Some typical values of the bandgap are 6.3 eV for Sr3Al2O6, 0 eV for TaAl3, 0 eV for YAl2Si2, 0 eV for Ca4Al2O6Fe2As2, 0 eV for V3Al, 0 eV for Al, 3.13 eV for AgAlS2, 0 eV for CePd5Al2, 4.14 eV for MgAl2S4 and 0 eV for SrCo2Al9.